{"formula": "Ni2GeO4 (Fd-3m, powder)", "source": "measured", "unit cell": "a = 8.218 Å"}
{"formula": "ZrSb2 (Pnnm)", "source": "measured", "unit cell": "a = 9.967 Å, b = 14.968 Å, c = 3.881 Å, 24.13 Å³ per atom"}
{"formula": "Cu3V2O8 (P21/c)", "source": "measured", "unit cell": "a = 6.249 Å, b = 7.994 Å, c = 6.378 Å"}
{"formula": "C3H10O5NCl (C2/c, 150 K)", "source": "measured", "unit cell": "8.63 Å³ per atom"}
{"formula": "TiC (Fm-3m)", "source": "measured", "unit cell": "a = 4.33 Å"}
{"formula": "Bi2WO6 (Aea2, nanostructure)", "source": "measured", "unit cell": "b = 16.386 Å"}
{"formula": "CsGdZnSe3 (Cmcm, 153 K)", "source": "measured", "unit cell": "c = 11.009 Å"}
{"formula": "H6C3NClO (P21/c, 173 K)", "source": "measured", "unit cell": "10.09 Å³ per atom"}